RbSc(SeO3)2 is a wide-gap material with a band gap of around 4.9 eV. $E_g$(ScVO4) = 3.49 eV. ScV0.6P0.4O4 exhibits a band gap of about 3.2 eV. ZnSc2S4 is a semiconductor whose band gap is 2.1 eV.